| Compound | Gap (eV) |
|---|---|
| LaZrO2N | 2.8 |
| Ba2ZrTiO6 | 3.3 |
| Zr5Re24 | 0 |
| Ba3Zr2S7 | 1.28 |
| Pb3Zr5 | 0 |
| KZrCuS3 | 1.4 |